Lu₂SO₂ exhibits a band gap of 4.48 eV.

The band gap of Er₂S₃ is 2.58 eV.

For KCu₃S₂, the band gap is about 1.46 eV.

Cu2ZnSn0.5Ge0.5S4 has a band gap of approximately 1.94 eV.